The accepted value for the gap of EuCdGeS4 is 2.5 eV. The accepted value for the gap of Ba2Cr4GeSe10 is 0.64 eV. MnCu2GeSe4 has a gap of about 1.48 eV. Ho(FeGe)2 is a metallic conductor, and has no gap. SrPtGe3 is a metallic conductor, and has no gap. CaMnGe2O6 has a wider gap (3.44 eV) than Na2In2GeSe6 (2.47 eV). Cu2CdGeS1.6Se2.4 is a semiconductor. Its gap is approximately 1.61 eV. The gap is 2.1 eV in GdScS3, against 0.85 eV in Gd2Cl3.